Band-gap energy
- CsPb2Cl1.77Br3.23: 3.91 eV
- Cu6PS5Br: 2.2 eV
- mercuric bromide (HgBr2): 3.6 eV
- TlPb2Br0.5I4.5: 2.39 eV
- BiOBr0.875I0.125: 2.0 eV
- cesium tribromocuprate(II): 1.8 eV
- cuprous bromide: 2.99 eV
- Cs2InAgBr6: 2.36 eV
- Nb2CS2: 0 eV
- LiC12: 0 eV